The accepted value for the bandgap of LiNb0.75Ta0.25O3 is 4.1 eV. LiSi₂N₃ has a 6.4 eV bandgap. Li₂TiTeO₆ is known to have a bandgap of approximately 3.67 eV. Li₃GaP₂ is known to have a bandgap of about 2.18 eV. LaRhIn₅ is a metal ($E_g$ = 0 eV). For LaFe₄P₁₂, the bandgap is zero.